Laboratory data

compound & method & value [eV/GPa] \\
\hline
As2S3 (P21/c, monoclinic alpha (orpiment)): optical gap & experiment & -0.14 \\